Measured properties

formula & method & value [K] \\
\hline
InAs (F-43m, film): Ferromagnetic Curie temperature of InAs with Mn in place of 1.9% of the In & experiment & 14 \\
La2CoMnO6 (P21/c, film, 34 nm): Ferromagnetic Curie temperature of a 34 nm thick Co-deficient (La2Co0.8Mn1.2O6) film on SrTiO3(001), about the same as the 223 K of a 66 nm film & experiment & 225 \\
MnNi (Pm-3m, polycrystal): Martensite start temperature, at which the cubic phase begins to turn into tetragonal L10 on cooling, in Ni50Mn45Sn5 (about 10% of the Mn of NiMn replaced by Sn); it falls as Sn is added, to 444 K at 10 at.% Sn & experiment & 711 \\
VPbO3 (P4mm): Temperature below which long-range magnetic order sets in for PbVO3, a two-dimensional antiferromagnet, as seen by muon spin rotation & experiment & 43 \\